BiCu has a band gap of 0 eV. It is a metal.

The accepted value for the band gap of Ba3Sc2Cu2S2O5 is 3.27 eV.

Take the band gap of NdCuTeO to be 2.26 eV.

UCu5 has no band gap: it is a metal.

How wide is the band gap in EuCu3Fe4O12? It's about 0.12 eV.

Take the band gap of Cu3TaSe4 to be around 2.35 eV.